The band gap is 2.61 eV in Zn0.92Cd0.08Se, against 1.51 eV in LiZnAs. YZn is a metal, with no band gap. Take the band gap of ZnSnSb2 to be 0.4 eV.